Table 3. Bandgap of some solids
Material	$E_g$ (eV)
hexavanadium tridecaoxide	0.12
NaTePO5	3.83
Sr2ZnCu2(SeO)2	2.16
C4H10N2O4	5.1
Sr3Ti2O5F4	3.51
Na2CaV4O12	2.92